Band gap
- UPd₂In: 0 eV
- Y₃Pd: 0 eV